| Crystal | Energy gap (eV) |
|---|---|
| HfV2Ga4 | 0 |
| hafnium chloronitride (HfNCl) | 3.5 |
| K4Hf3Se14 | 2.02 |
| HfZn2 | 0 |
| Ta0.5Hf0.5N0.5O1.5 | 2.27 |
| NaHfCuSe3 | 1.3 |